Reported measurements

formula, source, value [In atoms per formula unit]
"Ga2Te5 (I4/m): Solubility limit of In on the Ga sites of tetragonal Ga2Te5: upper end of the homogeneity range, given as x < 0.4 in Ga2-xInxTe5 (under 20% of the Ga atoms replaced by In)", measured, 0.4